Reported measurements

## KAg2Fe(VO4)2 (P-3, powder, 293 K)
Measured results
unit cell: a = 5.49 Å, c = 7.243 Å